Sr4V2(Se2O7)3 exhibits a bandgap of 2.66 eV.

RhV3 is a metallic conductor, and has no bandgap.

Trivanadium silicide (V3Si) is metallic, so its bandgap is 0 eV.

Zirconium vanadate is a semiconductor with a bandgap of about 2.05 eV.

Cerium vanadate (CeVO4) is a semiconductor with a bandgap of 1.8 eV.

V3Pb is a metallic conductor, and has no bandgap.

Praseodymium orthovanadate has a 3.06 eV bandgap.

For VTa3S6, the bandgap is zero.

Going from Ti0.9532V0.0468O2 to NdVO4 (zircon), the bandgap rises from 3.12 eV to 3.72 eV.